{"formula": "TiBrO (Pmmn, 100 K)", "source": "lab-measured", "highest zone-centre phonon [cm⁻¹]": 598}
{"formula": "EuB6 (Pm-3m, 300 K)", "source": "lab-measured", "highest zone-centre phonon [cm⁻¹]": 1264}